Reported measurements

formula	value (experimental) [1]
Si3N4 (P63/m): Pressure derivative of the bulk modulus, dK/dP at zero pressure, of beta-Si3N4 at room temperature, from the volume measured between 5 and 34 GPa (positive means it stiffens under compression; uncertainty 1.8)	4
CaO (Fm-3m, powder): Refractive index at 600 nm of rock-salt CaO compressed to 62 GPa in a diamond anvil cell (pressure, not biaxial strain) at room temperature; it rises under compression from 1.837 at 1 atm, uncertainty 0.019	1.893
AgBr (Fm-3m): Distribution coefficient of dilute Ag2S in AgBr on freezing: sulfur concentration in the crystal divided by that in the melt (below 1 means that sulfur prefers the melt)	0.24
SiC (F-43m, film, 295 K): transverse gauge factor along [100] (relative change of resistance per unit of in-plane tensile strain perpendicular to the current) of a p-type single-crystal 3C-SiC film on Si(100), at room temperature	-5.2
Fe2O3 (R-3c, powder): Axial ratio c/a (hexagonal axes) of hematite containing Fe vacancies charge-compensated by hydrogen as hydroxyl (hydrohematite). It is slightly higher than the 2.731-2.734 of anhydrous hematite, as the defects expand the cell mostly along c. The value is the ratio itself, not the change; vacancy content is not stated	2.737
KCl (Fm-3m): isothermal Anderson-Grüneisen parameter δT = dln(thermal expansion coefficient)/dln(volume) (positive where compression lowers the expansion coefficient), as one mean over a wide range of temperature, from the bulk modulus's measured fall on heating	5.92
Ir (Fm-3m, powder, 300 K): Pressure derivative of the bulk modulus B0' = dB/dP of fcc Ir at zero pressure and 300 K, from a third-order Birch-Murnaghan fit to cell volume against pressure up to 35 GPa in a solid MgO medium, so not strictly hydrostatic (fitted with V0 = 56.48 A^3 per 4-atom cell and B0 = 360 GPa); positive means it stiffens under compression	6
Ca3Ru2O7 (Cmc21, bilayer Ruddlesden-Popper, orthorhombic Bb2_1m): nu_ab = -eps_b/eps_a, in-plane, stress along a	0.5
Mg0.49Fe0.483Ti0.027O (Fm-3m, rock salt (B1), high spin, 300 K): K0' of high-spin state, spin crossover Birch-Murnaghan fit	4.12
Zn(CN)2 (Pn-3m, powder, cubic, 300 K): pressure derivative of bulk modulus	-6
Te2Pd (P-3m1, polycrystal, 295 K): Fractional coordinate z of Te at (1/3, 2/3, z), with the metal at the origin, in PdTe2 with 35% of the Pd replaced by Au, at ambient pressure and room temperature	0.2769
Te2Pd (P-3m1, powder): Fractional coordinate z of Te at (1/3, 2/3, z), with Pd at the origin, under a hydrostatic pressure of 7.95 GPa at room temperature, up from 0.2747 at zero pressure	0.2845
As (R-3m, 295 K): Hexagonal axial ratio c/a of arsenic at a hydrostatic pressure of 26.5 GPa, where it drops to the cubic-lattice value; it falls with pressure from the ambient cell a = 3.7599 A, c = 10.551 A	2.45